Experimental results

compound	value (lab-measured) [meV]
InP (F-43m): Urbach width of the absorption edge (not a gap shift) of InP doped with 6.5e18 S per cm3, independent of temperature; broadened from 8.7 meV in semi-insulating InP:Fe at room temperature	21.5
Ge(BiTe2)2 (R-3m, 4 K): Energy of the surface Dirac point relative to the Fermi level (positive = above it; not a band gap) with 30% of the Bi in GeBi2Te4 replaced by Sb, from the tunnelling dI/dV minimum; it is -280 meV without Sb	4
Si (Fd-3m): Energy barrier for a neutral off-centre substitutional oxygen atom (VO or A centre) in silicon to reorient between its equivalent Si-O-Si positions in the vacancy, at zero stress; dilute limit	388
GaSb (F-43m): Activation energy of Te donors in GaSb, as depth below the L conduction-band minima, measured under hydrostatic pressure (up to about 13 kbar) that puts L below Gamma; lowest-doped sample (about 2e17 cm-3), and it falls as the Te concentration rises	13.8
CsCoCl3 (P63/mmc): Antiferromagnetic exchange constant J between neighbouring Co along the c-axis chains, for H = 2J Σ[SzSz + ε(SxSx + SySy)] with effective spin 1/2 and ε = 0.145; positive J favours spins alternating from one Co plane to the next	6.37
InP (F-43m): Ionization energy of the acceptor formed by Cd on an In site in InP: its level lies this far above the valence-band maximum (dilute doping)	56
GaAs (F-43m, 4.2 K): Size of the splitting between the light- and heavy-hole valence bands of GaAs at 4.2 K under biaxial tension in the (111) plane (zero when unstrained); the tensile stress, 3.9 kbar, was inferred from this splitting with a literature deformation potential, not measured independently	19
GaSe (P63/mmc): Ionisation energy of the acceptor (level above the valence-band top) in p-type GaSe doped with 1 at.% Mn, from the thermal activation of the hole concentration	340
GaP (F-43m): Binding energy of the Cd acceptor (Cd on a Ga site) in GaP: height of its level above the valence-band maximum, positive into the gap (±1 meV)	102.5
WS2 (P63/mmc, film, 1 layer, 6 K): Spin-orbit splitting between the two upper empty in-gap levels of an isolated Cr atom replacing W in monolayer WS2 (upper level minus lower level)	80
SiC (R3m, 15-layer polytype): Approximate thermal ionisation energy of the Al acceptor (level above the valence band top) in lightly Al-doped 15R-SiC, from Hall measurements, lattice sites not resolved	240
InP (F-43m, 8 K): Binding energy of the Si donor level tied to the higher X1c conduction-band valley of InP, measured downward from that X minimum (positive means below it); this is not the shallow donor level under the Gamma band edge	175